[measured] Hg0.8Cd0.2Te (F-43m, 30 K): highest zone-centre phonon = 153.7 cm⁻¹
[measured] GaSb (F-43m, zincblende): highest zone-centre phonon = 227.5 cm⁻¹